InGaS3 possesses a bandgap of around 2.73 eV. Cs2In2Cl6 is known to have a bandgap of 3.0 eV.